Table 6. Band gap of some solids
Material	$E_g$ (eV)
Li2CO3	7.5
Sr2Nb2O7	3.9
Na3C3N3O3	5.06
Na2IrO3	0.42
Ba2In2O5	2.94
CuTa2O6	2.4
Ca4Bi6O13	2.82
MoO3	3.0
BaGeOS2	4.43
Gd3Ga5O12	5.7